Bandgap
- LaGaO3: 4.4 eV
- Sr2V2Se3O13: 2.96 eV
- Cu6Ge6O24H12: 3.76 eV
- Sr2TiO3F2: 3.36 eV